compound & method & value [A] \\
\hline
GaPO4 (C2221, powder): Typical metal-oxygen bond length at the tetrahedral site shared at random by Al and Ga (site average) in low-cristobalite Al0.5Ga0.5PO4, where half of the Ga is replaced by Al & experiment & 1.74 \\